HfV2Ga4 has a band gap of 0 eV. It is a metal. HfS2 is a semiconductor. Its band gap is 1.96 eV. Another example is BaHf0.365Zr0.635S3, with a band gap of about 1.89 eV. KHfCuSe3's band gap is approximately 1.3 eV. The conduction band of Ba2Hf0.96Zr1.04S6 lies about 1.92 eV above its valence band. For Hf5Re24, the band gap is zero.